Band gap
- CsBi4Te6: 0.1 eV
- CsAu(IO3)4: 2.6 eV
- Cs4GeP4S12: 3.1 eV
- Cs2BiAgBr6: 2.19 eV
- Cs4CuSb2Cl12: 1.0 eV
- Cs3BAs2: 1.8 eV